Consider (NH4)2PtI6, which has an energy gap of about 1.36 eV. For Tm(IO3)3, the energy gap is around 4.1 eV. CsIO2F2 is a wide-gap material. Its energy gap is 4.5 eV. For SbI3, E_g = 2.3 eV. C5H6IN3O2 has a wider energy gap (2.53 eV) than BiOBr0.375I0.625 (1.76 eV).